The band gap is 2.47 eV for Cs3Bi0.4Sb1.6Br9, 3.1 eV for SbNbO4, 0 eV for BaPt2Sb2, 0 eV for PtSbS, 2.47 eV for Cs3Bi0.96Sb1.04Br9, 0.52 eV for Eu(CdSb)2, 1.6 eV for Sn2SbS1.8Se0.2I3, 0 eV for gold diantimonide (AuSb2), 2.25 eV for CsSbS6 and 0 eV for Zr5Sb3.